Take the band gap of Li0.2Zn0.8Ge1.2Ga0.8N3 to be around 3.16 eV. With a band gap of 3.49 eV, NaBa4Ge3S10Cl is a wide-gap material. For Li2In2GeSe6, the band gap is 2.3 eV. CsGeI3 has a 1.6 eV band gap. The accepted value for the band gap of GeO2 (rutile) is 4.68 eV. CeRu2Ge2 has a band gap of 0 eV. It is a metal.